Experimental results

| formula | unit cell, experimental |
|---|---|
| Rb2PtF6 (P-3m1, powder, 298 K) | a = 5.954 Å, c = 4.805 Å |
| RbCd4As3 (R-3m) | c = 37.104 Å |
| CrSi (P213) | a = 4.607 Å |
| Ba2LaC3O9F (P21/m) | 13.68 Å³ per atom |
| SrVSi2O7 (Cmcm) | a = 5.33 Å, b = 14.64 Å, c = 7.06 Å, 12.52 Å³ per atom |
| CaTbF6 (P42/m, 293 K) | a = 5.27 Å, c = 7.71 Å, 13.38 Å³ per atom |
| CaGa2Ni (Cmcm, powder, 293 K) | a = 4.058 Å, b = 10.364 Å, c = 6.959 Å |
| YB4Ru4 (I41/acd) | a = 7.448 Å, c = 15 Å, 11.56 Å³ per atom |
| In0.532Ga0.468As (F-43m, zinc blende) | a = 5.869 Å |
| Ba2GdInTe5 (Cmc21, 153 K) | a = 4.501 Å |
| EuNbO3 (Imma, 300 K) | a = 5.682 Å, b = 8.031 Å, c = 5.692 Å, 12.99 Å³ per atom |
| K3NaCr2O8 (P-3m1) | a = 5.858 Å, c = 7.523 Å, 15.97 Å³ per atom |
| K2S2O5 (P21/m) | 17.60 Å³ per atom |
| RbSm2CuS4 (Cmcm, 153 K) | a = 4.039 Å, b = 13.815 Å, c = 13.86 Å |
| Cs2CdI4 (P21/m, 295 K) | 48.66 Å³ per atom |
| K0.87Bi1.13O3 (Pm-3m) | a = 4.234 Å |
| PrAl20Cr2 (Fd-3m, 298 K) | a = 14.512 Å, 16.61 Å³ per atom |
| YIn3 (Pm-3m) | a = 4.593 Å |
| Ag0.82Sb0.82Cd0.36S2 (C2/c, 295 K) | a = 12.853 Å, c = 13.23 Å |
| C16H4F6N2S2 (P-1, 93.2 K) | a = 3.744 Å, b = 6.07 Å, c = 15.84 Å |
| CaTi2O6 (P21/c) | 12.62 Å³ per atom |
| Ti2P2H4O11 (P-1) | 10.96 Å³ per atom |
| CaCl2 (Pnnm, powder, 298 K) | a = 6.261 Å, b = 6.429 Å, c = 4.167 Å |
| TlInTe2 (I4/mcm) | c = 7.181 Å |